Take the band gap of HoFe0.5Cr0.5O3 to be 1.94 eV. Cr3Os has a band gap of 0 eV. It is a metal.